Reported measurements

[measured] ZrNi (Cmcm, give or take 0.016, by direct synthesis calorimetry): formation enthalpy = -101 kJ/mol
[measured] K2Si4O9 (P-1, 298 K): formation enthalpy = -4310 kJ/mol
[measured] RbICl2 (Pnma, powder): formation enthalpy = -491.3 kJ/mol
[measured] C14H10 (P21, 298.15 K): formation enthalpy = 110.1 kJ/mol
[measured] FeSO4 (Cmcm, powder, 298.15 K): formation enthalpy = -932 kJ/mol
[measured] ZnO (P63mc, wurtzite): formation enthalpy = -350.2 kJ/mol
[measured] NiSO4 (Cmcm, powder, 298.15 K): formation enthalpy = -873 kJ/mol
[measured] Ag3Sb (Pmm2, 298.15 K): formation enthalpy = 0.841 kJ/mol
[measured] RbReO4 (I41/a): formation enthalpy = -1108 kJ/mol
[measured] PdF3 (R-3): formation enthalpy = -482 kJ/mol
[measured] RbF (Fm-3m, 298 K): formation enthalpy = -558 kJ/mol
[measured] FeO (Fm-3m, powder): formation enthalpy = -272 kJ/mol